| Crystal | Band gap (eV) |
|---|---|
| Ne | 21.58 |
| DyNiSb | 0.13 |
| NiAs | 0 |
| NdNiO3 | 0.2 |
| LiNiPO4 | 5.1 |
| PrNi2B2C | 0 |